Values from experiment

formula, source, value [Å]
"Mn2AlCo (F-43m, film, 69 nm): Out-of-plane lattice constant c (±0.09 Å) of a (001) film under in-plane biaxial compression to a = 5.66 Å on GaAs (about -2.7%; negative strain is compressive), up from a = c = 5.82 Å in the film annealed at 325 °C and relaxed to cubic", experimental, 5.97
"CdS (P63mc, film, 2 K): Wavelength of the lowest (type II, band-to-band excitonic) photoluminescence peak at 2 K of a wurtzite (0001) CdS/CdSe superlattice with 7 Å of CdS and 7 Å of CdSe per period (about 2 planes each); it corresponds to about 1.82 eV, and a longer wavelength means a smaller gap", experimental, 6800
"ZrSiO4 (I41/amd, 296 K): Lattice constant a at a hydrostatic pressure of 8.465 GPa and room temperature, down from 6.60633 Å at ambient pressure", experimental, 6.5194
"RuO2 (P42/mnm, nanostructure): Mean Ru-O bond length in rutile RuO2 nanoparticles doped with 0.1 Si per Ru (nominal), up from 1.96 Å in undoped commercial RuO2; the authors place the Si at interstitial sites, bonded to O, and not on O sites", experimental, 1.98